Table 3. Band gap of some solids
Material	$E_g$ (eV)
BaHf0.365Zr0.635S3	1.89
BaGe2	1.0